Bandgap
- BiCoO3: 1.7 eV
- CsIO2F2: 4.5 eV
- PbFe0.5Nb0.5O3: 2.67 eV
- SbO2: 3.26 eV
- LiB3O5: 7.78 eV
- Lu2O3: 5.5 eV
- Bi2ZnOB2O6: 3.03 eV
- Tb4O4Se3: 1.38 eV
- YbNbO4: 4.9 eV
- MnCr2O4: 2.5 eV